Bandgap
- SrIr4In2Ge4: 0.25 eV
- CuInS0.8Se1.2: 1.09 eV
- In4Se3: 0.65 eV
- In2FeS3.6Se0.4: 1.33 eV